Co3Th7 is metallic, so its energy gap is 0 eV.

CoCl2 is known to have an energy gap of approximately 3.35 eV.

Li2Co(WO4)2 is characterized by an energy gap of around 2.96 eV.

LuCoC2 is a metallic conductor, and has no energy gap.